Take the band gap of BaZnGeSe4 to be about 2.46 eV.

The accepted value for the band gap of ZnSnAs2 is around 0.7 eV.

It takes approximately 3.28 eV to lift an electron across the band gap of Zn2NBr.

The band gap of ZnEuGeS4 is about 2.26 eV.